Consider BiOI, which has a band gap of around 1.79 eV. The valence and conduction bands of Bi2Se3 are separated by 0.27 eV. The valence and conduction bands of Bi2Te1.5S1.5 are separated by 0.2 eV. The conduction band of Bi4Ti3O12 lies 3.1 eV above its valence band.